[lab-measured] BaSO4 (Pnma): elastic constant C23 = 33 GPa
[lab-measured] NdScO3 (Pnma): elastic constant C23 = 130 GPa
[lab-measured] Ba2YCu3O7 (Pmmm): elastic constant C23 = 95 GPa